Reported measurements

Ti2O3 (Pnma, powder) | lab-measured | unit cell a = 7.824 Å, b = 2.85 Å, c = 8.121 Å
Ce4GaSbS9 (Aea2, 293 K) | lab-measured | unit cell a = 13.883 Å, b = 14.3 Å, c = 14.41 Å, 23.84 Å³ per atom
Nd3FeGaSe7 (P63, powder) | lab-measured | unit cell a = 10.223 Å
YbB12 (Fm-3m, 88 K) | lab-measured | unit cell a = 7.46 Å, 7.98 Å³ per atom
In2Se3 (P61) | lab-measured | unit cell a = 7.11 Å, c = 19.34 Å, 28.22 Å³ per atom
ZrBr (R-3m, powder) | lab-measured | unit cell a = 3.506 Å, c = 28.068 Å
H7C5SN3O (P-1, 293 K) | lab-measured | unit cell 10.35 Å³ per atom
CuH14C4N2Cl4 (P21/c) | lab-measured | unit cell 11.18 Å³ per atom
KNi2Se2 (I4/mmm, 300 K) | lab-measured | unit cell a = 3.909 Å, c = 13.412 Å, 20.49 Å³ per atom
Na2B12S8I12O17 (P-1, 160 K) | lab-measured | unit cell 22.60 Å³ per atom
C6H8N2O2S (P21/c, 298 K) | lab-measured | unit cell a = 7.95 Å, b = 12.95 Å, c = 7.79 Å
V3Sb (Pm-3n) | lab-measured | unit cell a = 4.94 Å
Ta3Br7 (Cmce) | lab-measured | unit cell a = 14.063 Å, b = 13.177 Å, c = 11.57 Å, 26.80 Å³ per atom
Er2CoSi2 (C2/m) | lab-measured | unit cell 18.35 Å³ per atom
Rb2Cr2O7 (C2/c) | lab-measured | unit cell 17.69 Å³ per atom
Al2Pb3F12 (P21/c, 293 K) | lab-measured | unit cell 13.47 Å³ per atom
Fe2SiO4 (Fd-3m) | lab-measured | unit cell a = 8.237 Å
Hf2Pd (I4/mmm, powder) | lab-measured | unit cell a = 3.251 Å, c = 11.061 Å
Ti3O5 (C2/m, powder) | lab-measured | unit cell a = 9.754 Å, b = 3.799 Å, c = 9.443 Å
OsCl4 (Cmmm) | lab-measured | unit cell a = 7.929 Å, b = 8.326 Å, c = 3.56 Å
MnNiSi (Pnma, powder) | lab-measured | unit cell b = 3.604 Å
AlSb (F-43m) | lab-measured | unit cell a = 6.135 Å, 28.86 Å³ per atom
Ba5SiCl6O4 (C2/c) | lab-measured | unit cell 24.78 Å³ per atom
ZnH16C4S2N2O8 (C2/m, 223 K) | lab-measured | unit cell 9.70 Å³ per atom